Some typical values of the band gap are 3.6 eV for KTiNbO5, 0.58 eV for KPbBiSe3, 2.26 eV for K2Cd3Te4, 2.3 eV for K2Cu2GeS4, 3.7 eV for KNb3O8 and 2.89 eV for Na0.3K0.7Ag2PS4.